Measured properties

According to lab measurements, NbC (Fm-3m) has a bulk modulus of 300 GPa. According to lab measurements, Ga2SeTe2 (F-43m, powder, defect zincblende, periodic 2D vacancy structures, 300 K) has a bulk modulus of 45 GPa. According to lab measurements, NdGaO3 (Pnma, 77 K) has a bulk modulus of 190 GPa. According to lab measurements, LaAlO3 (R-3c, rhombohedral perovskite) has a bulk modulus of 177 GPa. According to lab measurements, KF (Fm-3m, 295 K) has a bulk modulus of 31.7 GPa. According to lab measurements, FeSi (P213) has a bulk modulus of 178 GPa. According to lab measurements, Be (P63/mmc, hcp, 300 K) has a bulk modulus of 114 GPa. According to lab measurements, Sr2NiO2Cu2Se2 (I4/mmm, powder, 295 K) has a bulk modulus of 63.1 GPa. According to lab measurements, Nd2O3 (P-3m1) has a bulk modulus of 142 GPa. In the laboratory, EuGe3Ir (I4mm, powder, 295 K) shows a bulk modulus of 100 GPa. According to lab measurements, Ti (P63/mmc) has a bulk modulus of 105 GPa. In the laboratory, PdTe2 (P-3m1, powder, trigonal layered CdI2-type, 300 K) shows a bulk modulus of 59 GPa.